Values from experiment

Mg2SiO4 (Pnma): Slope dG/dP of forsterite's isotropic shear modulus (81.6 GPa at zero pressure) with hydrostatic pressure, linear fit to 16 GPa at room temperature; positive means stiffening by measurement -> value 1.4 GPa/GPa
Ti2SnC (P63/mmc, powder, 295 K): Slope of the bulk modulus with quasi-hydrostatic pressure (not biaxial strain), K0' = dK/dP at zero pressure, from a Birch-Murnaghan fit up to 49 GPa with K0 = 152 GPa; positive means the crystal stiffens under compression by measurement -> value 3.9 GPa/GPa
Al4C3 (R-3m, powder, 295 K): Pressure derivative of the bulk modulus, dB/dP at zero pressure (positive: stiffens under compression), from a Birch fit with B0 = 130(5) GPa to room-temperature volumes under quasi-hydrostatic pressure up to 6 GPa by measurement -> value 4.6 GPa/GPa
TiB2 (P6/mmm, 295 K): Pressure derivative of the adiabatic bulk modulus, dK_S/dP at zero pressure, from a finite-strain fit to sound speeds up to 13.9 GPa (K_S0 = 232.9 GPa); positive means stiffening on compression by measurement -> value 3.02 GPa/GPa
CaF2 (Fm-3m, 300 K): Pressure derivative of the isotropic shear modulus of cubic CaF2, dG/dP, from compression to 9.3 GPa at 300 K; positive means it stiffens under pressure by measurement -> value 1.08 GPa/GPa
Ga2O3 (C2/m): Pressure derivative of the bulk modulus, dK/dP at zero pressure, of bulk monoclinic beta-Ga2O3 (positive = stiffens under compression), from an equation-of-state fit with K0 = 202(7) GPa by measurement -> value 2.4 GPa/GPa
Zr (P63/mmc, polycrystal): Pressure derivative K' = dK/dP of the bulk modulus of hcp Zr at zero pressure, from a third-order Birch-Murnaghan fit with K0 = 86.90 GPa (uncertainty 1.11; positive = stiffens under compression) by measurement -> value 2.63 GPa/GPa
NaF (Fm-3m, 295 K): Hydrostatic pressure derivative of the elastic constant c44, dc44/dP, of rock-salt NaF at room temperature near zero pressure (positive: stiffens under compression) by measurement -> value 0.205 GPa/GPa
NbN (P63/mmc, polycrystal, 99.5% dense, 295 K): Pressure derivative dB/dP of the adiabatic bulk modulus of hexagonal epsilon-NbN at zero pressure, fitted to data up to about 12 GPa (positive: stiffens under compression from B = 373.3 GPa) by measurement -> value 3.81 GPa/GPa
SnO2 (P42/mnm): Hydrostatic pressure derivative of the elastic constant C44, dC44/dP at zero pressure, from data up to 14.6 GPa (positive: stiffens under compression) by measurement -> value 0.6 GPa/GPa
PbF2 (Fm-3m, 295 K): Pressure derivative dC44/dP of the elastic constant C44 of cubic PbF2, linear fit from ambient pressure to about 0.3 GPa at ambient temperature (positive: stiffens under compression) by measurement -> value 0.82 GPa/GPa
Mg2GeO4 (Fd-3m, polycrystal): Pressure derivative dG/dP of the isotropic shear modulus of Mg2GeO4 spinel under hydrostatic pressure up to 3 GPa (positive: stiffens on compression) by measurement -> value 1.2 GPa/GPa
NaF (Fm-3m, 295 K): Hydrostatic pressure derivative of the adiabatic bulk modulus, dKS/dP, of rock-salt NaF at room temperature near zero pressure (positive: stiffens under compression) by measurement -> value 5.18 GPa/GPa
La2C3 (I-43d, powder): Slope of the bulk modulus of La2C3 with hydrostatic pressure (not biaxial strain), dB/dP at zero pressure and room temperature, from a Birch fit to cell volumes up to 30 GPa with B0 = 89.0 GPa; positive means stiffer under compression by measurement -> value 5.5 GPa/GPa
SnO2 (P42/mnm): Pressure derivative of the adiabatic bulk modulus, dKs/dP, of rutile-type SnO2 between 1 bar and 10 kbar (Voigt-Reuss-Hill average; positive means stiffening under compression) by measurement -> value 5.5 GPa/GPa
BaClF (P4/nmm, powder): Pressure derivative of the linear modulus along c (the modulus being -c dP/dc; positive: stiffens under compression), from a Murnaghan-type fit to room-temperature c(P) up to about 21 GPa by measurement -> value 10 GPa/GPa